Ba4Ga4SnSe12
Band gap: 2.16 eV

Ga0.85In0.15Se
Band gap: 1.89 eV

TlSbSe2
Band gap: 0.82 eV

Cu2GeS0.6Se2.4
Band gap: 1.07 eV

NbSe2
Band gap: 0 eV

CuAuSe4
Band gap: 0.52 eV